| Material | Bandgap (eV) |
|---|---|
| Mo₃Pt | 0 |
| Li₂Pt₃B | 0 |
| AlPt | 0 |
| UPt₄Au | 0 |
| CePt₂Si₂ | 0 |
| CePt₃B | 0 |